The band gap of Ag3Sb is 0 eV, as it is metallic.

Ca5Al2Sb6's band gap is 0.5 eV.

For BaPt2Sb2, the band gap is zero.

Sb5O7I is known to have a band gap of about 3.3 eV.

Another example is TlSbP2S6, with a band gap of 2.34 eV.

Take the band gap of Ag3SbS3 to be 1.8 eV.